| Material | $E_g$ (eV) |
|---|---|
| Cd0.97Be0.03Te | 1.61 |
| PbGd2Te4 | 0.46 |
| Pb0.94Sn0.06Se0.94Te0.06 | 0.16 |
| GeSbBiTe4 | 0.2 |
| Cd3In2Te6 | 1.16 |
| Ce2Te3 | 1.2 |